Reported measurements

| compound | highest zone-centre phonon [cm⁻¹], measured |
|---|---|
| MoS2 (P63/mmc, few layer, 3 layers, layered trigonal-prismatic MoS2, 3 layers, 4 K) | 470.5 |
| C7H6ClN3O4S2 (P1, powder) | 3344 |
| Bi2TeO5 (Aem2, nanostructure, 20 nm) | 762 |
| CaWO4 (I41/a) | 910 |
| La2O3 (P-3m1) | 408 |
| CeO2 (Fm-3m, powder, cubic fluorite) | 462 |
| BaSn(GeO3)3 (P-6c2, powder) | 904 |
| BiSeI (Pnma, film) | 181 |